Measured properties

Experiment gives C5H7S (P-1, 293 K) a unit cell of 9.83 Å³ per atom.

Experiment gives Sn2Au (Pbca) a unit cell of a = 6.909 Å, b = 7.037 Å, c = 11.789 Å, 23.88 Å³ per atom.

Experiment gives Nb3Ga0.52Sn0.48 (Pm-3n) a unit cell of a = 5.257 Å.

Experiment gives PrCoGe (P4/nmm) a unit cell of a = 4.149 Å, c = 6.856 Å, 19.67 Å³ per atom.

Experiment gives Cd2GeO4 (Pnma) a unit cell of a = 11.12 Å, b = 6.57 Å, c = 5.19 Å, 13.54 Å³ per atom.

Experiment gives TiO2 (I41/amd, powder) a unit cell of a = 3.777 Å, c = 9.482 Å.

Experiments find that SiH (P-3m1) has a unit cell of a = 3.83 Å, c = 5.4 Å, 17.15 Å³ per atom.

Experiment gives SrIn2As2 (P63/mmc, hexagonal EuIn2P2 type, 200 K) a unit cell of a = 4.222 Å, c = 18.11 Å.

Experiments find that Li5TlO4 (P42/nmc) has a unit cell of a = 13.23 Å, c = 4.728 Å, 10.34 Å³ per atom.

Experiment gives Rb2CuH4Cl4O2 (P42/mnm) a unit cell of a = 7.596 Å, c = 8.027 Å, 17.81 Å³ per atom.

Experiments find that BaMo(PO4)2 (C2/m) has a unit cell of a = 8.211 Å, b = 5.276 Å, c = 7.816 Å.

Experiment gives TiFeBiPbO6 (P4mm, 295 K) a unit cell of a = 3.85 Å, c = 4.388 Å.

Experiment gives BaCu2Si2O7 (Pnma) a unit cell of a = 6.863 Å, b = 13.177 Å, c = 6.863 Å, 12.93 Å³ per atom.

Experiments find that PrH2 (Fm-3m) has a unit cell of a = 5.517 Å, 13.99 Å³ per atom.

Experiments find that Ti2CuS4 (Fd-3m, 293 K) has a unit cell of a = 10.006 Å, 17.89 Å³ per atom.

Experiment gives RbAsF6 (R-3) a unit cell of c = 7.589 Å.

Experiment gives TaB2 (P6/mmm, powder) a unit cell of a = 3.06 Å, c = 3.26 Å.

Experiments find that Rb2CoF6 (Fm-3m) has a unit cell of a = 8.46 Å, 16.82 Å³ per atom.

Experiment gives Ag2In2GeS6 (Cc, 293 K) a unit cell of b = 7.216 Å.

Experiment gives BaMnGaF7 (C2/c, 293 K) a unit cell of 13.45 Å³ per atom.

Experiments find that ScGaCuNi (Fm-3m) has a unit cell of a = 6.05 Å.

Experiments find that BaSF (C2/m, 293 K) has a unit cell of b = 6.214 Å.

Experiment gives LuB2C (Pbam) a unit cell of c = 3.589 Å.

Experiments find that LiB3O5 (Pna21, 98 K) has a unit cell of a = 8.478 Å, b = 7.398 Å, c = 5.22 Å, 9.09 Å³ per atom.